Laboratory data

When GdZnPO (R-3m, 300 K) is measured, the unit cell is a = 3.918 Å, c = 30.531 Å. Researchers measured CsVPO5 (P212121, 296 K) and found that its unit cell is a = 7.367 Å, b = 7.615 Å, c = 9.803 Å, 17.18 Å³ per atom. Researchers measured CoC19S2N4ClO4 (P-1) and found that its unit cell is 16.09 Å³ per atom. Researchers measured PrSi (Pnma, FeB-type orthorhombic, Pnma setting) and found that its unit cell is a = 8.24 Å, b = 3.942 Å, c = 5.921 Å.